Values from experiment

Experiments find that Ca0.96Na0.04Al1.96Si2.04O8 (P-1) has an elastic constant C66 of 36 GPa.

Experiments find that Al0.995Fe0.005HO2 (Pnma) has an elastic constant C66 of 125.9 GPa.

Experiments find that SnO2 (P42/mnm) has an elastic constant C66 of 207 GPa.

Experiment gives Mg2SiO4 (Imma) an elastic constant C66 of 103.1 GPa.

Experiment gives MnAs (P63/mmc) an elastic constant C66 of 18.6 GPa.

Experiments find that Ti5Si3 (P63/mcm) has an elastic constant C66 of 89.3 GPa.

Experiments find that SrClF (P4/nmm) has an elastic constant C66 of 31.5 GPa.

Experiment gives MgCO3 (R-3c) an elastic constant C66 of 93 GPa.